K₆CdTe₄
Band gap: 2.51 eV

CsTe₂O₆
Band gap: 1.36 eV

Ge₃Bi₂Te₆
Band gap: 0.24 eV

CuTe₂I
Band gap: 1.2 eV